Cu2Tl2SnS4's forbidden gap is about 1.4 eV. Cobalt disulfide (CoS2) is metallic, so its forbidden gap is 0 eV. With a forbidden gap of around 1.08 eV, tin(II) sulfide (SnS) is a semiconductor. Ti0.2Ta0.8S2 is a metal (E_g = 0 eV). CdSnSCl2 is a semiconductor. Its forbidden gap is 2.87 eV. The accepted value for the forbidden gap of Pb2GeS4 is about 2.29 eV. The valence and conduction bands of beryllium monosulfide are separated by 5.5 eV. Ba3In2O5Cu2S0.5Se1.5 exhibits a forbidden gap of 1.44 eV. For CdYb2S4, the forbidden gap is around 2.5 eV. Palladium sulfide exhibits a forbidden gap of 1.6 eV.